## EuZn2P2 (P-3m1, by magnetic susceptibility, on a single crystal)
Experimental results
Néel temperature: 23.5 K

## TbFe2Ge2 (I4/mmm, of the Tb moments, by magnetisation and heat capacity, on a single crystal, for Tb)
Experimental results
Néel temperature: 7.4 K

## EuRhGe3 (I4mm, by susceptibility and heat capacity, on a single crystal)
Experimental results
Néel temperature: 11.3 K

## Ce2RhSi3 (P-62c, roughly, by magnetisation and heat capacity, on a polycrystal)
Experimental results
Néel temperature: 7 K

## Ba2Y(CuO2)3 (P4/mmm, by neutron diffraction, on coaligned single crystals)
Experimental results
Néel temperature: 420 K

## EuAuSb (P63/mmc, from resistivity and heat capacity, on single crystals)
Experimental results
Néel temperature: 3.9 K

## Cr3S4 (C2/m, roughly)
Experimental results
Néel temperature: 280 K

## Li3RuO4 (P2/c, by neutron diffraction, on a powder)
Experimental results
Néel temperature: 40 K

## GdPS (Pnma, roughly, by magnetisation, on a single crystal)
Experimental results
Néel temperature: 7 K

## TmFeO3 (Pnma, of the Fe moments, for Fe)
Experimental results
Néel temperature: 635 K

## CaFe2As2 (I4/mmm, where the structure also becomes orthorhombic, by magnetic susceptibility and specific heat, on a single crystal)
Experimental results
Néel temperature: 169 K

## DyNiC2 (Amm2, of the Dy moments, by magnetic susceptibility, on a polycrystal, for Dy)
Experimental results
Néel temperature: 7.8 K

## NiPSe3 (C2/m, by neutron scattering)
Experimental results
Néel temperature: 206 K

## HoNi2B2C (I4/mmm, of the Ho moments, the highest of three magnetic transitions, by ac calorimetry, on a single crystal, for Ho)
Experimental results
Néel temperature: 5.98 K

## CrB2 (P6/mmm, from the heat capacity, on a single crystal)
Experimental results
Néel temperature: 88.5 K

## HoOs2Si2 (I4/mmm, by neutron diffraction)
Experimental results
Néel temperature: 15.8 K